The band gap is 2.01 eV in Na0.35K0.65AsSe2, against 0.9 eV in KSb.

KSnAsS5 exhibits a band gap of 2.11 eV.

It takes about 0.84 eV to lift an electron across the band gap of KBiSe2 (alloy).

K2Sn2S5 has a band gap of about 2.36 eV.

Consider K3Ta2S11, which has a band gap of 2.21 eV.

The band gap in KCeSiS4 amounts to 2.68 eV.

Take the band gap of KYbSiS4 to be 2.34 eV.

The conduction band of KBa2Ta3O10 lies 3.5 eV above its valence band.

Hg4K is metallic, so its band gap is 0 eV.